{"formula": "PrNi2 (Fd-3m, polycrystal, 100 K): Electric quadrupole frequency (magnitude) at 100 K of a dilute 111Cd probe on a Pr site of PrNi2, attributed to one nearest-neighbour Pr vacancy trapped at the probe; without a vacancy the site is cubic and the frequency is near zero", "source": "measured", "value [MHz]": 272.9}
{"formula": "C (Fd-3m): Nuclear quadrupole coupling constant (magnitude, +/- 2 MHz) of excited 19F implanted in trace amounts in diamond, at the site the authors interpret as distorted substitutional; an undistorted tetrahedral site would give zero. A second site, at 63 MHz, is assigned to an intrabond position", "source": "measured", "value [MHz]": 56}
{"formula": "InNi (P6/mmm, 295 K): Nuclear quadrupole interaction frequency e2Qq/h (magnitude, a measure of the local electric field gradient) at trace 111Cd probe atoms in NiIn at room temperature: the lower of the two frequencies seen, from two distinct probe sites that the abstract doesn't assign to crystallographic positions", "source": "measured", "value [MHz]": 252}